With a band gap of about 3.9 eV, KPb2C2O6F is a wide-gap material.

KHgC4 is a metal, with no band gap.

C6H6 has a 8.0 eV band gap.

BC2N is a semiconductor with a band gap of about 2.0 eV.

NbC0.5 has no band gap: it is a metal.

For MgNi3C, the band gap is zero.